W₃P
Energy gap: 0 eV

LiLaMgWO₆
Energy gap: 3.7 eV